Band gap
- LaRhSn: 0 eV
- La(FeP)2: 0 eV